Y has a band gap of 0 eV. It is a metal.

Sr2YTaO6 is a wide-gap material with a band gap of 4.7 eV.

Another example is Y3Si5N9O, with a band gap of approximately 4.0 eV.

Y2C is a metal (Eg = 0 eV).

Another example is MgY2S4, with a band gap of 2.38 eV.

What is the band gap of YMo6Se8? It has none, as it is a metal.

RhY3 is a metal (Eg = 0 eV).

Cs2LiYCl6 is an insulator with a band gap of 7.5 eV.

Cu3YTe3 and Ba2YGaTe5 have band gaps of 0.72 and 1.08 eV, respectively.